Nickel monoarsenide has an energy gap of 0 eV. It is a metal.

In0.91Ga0.09As (Eg = 0.47 eV) is a narrow-gap material.

In3As1.989P1.011 is a semiconductor with an energy gap of 0.7 eV.

As0.72P0.28 is characterized by an energy gap of approximately 0.17 eV.